Sr0.95Ti0.995Cu0.005O3 is characterized by a gap of about 3.3 eV.

What is the gap of lanthanum cobalt oxyphosphide? It has none, as it is a metal.

Bi2O3 (α) is a semiconductor. Its gap is about 2.85 eV.

It takes about 5.3 eV to lift an electron across the gap of gadolinium sesquioxide.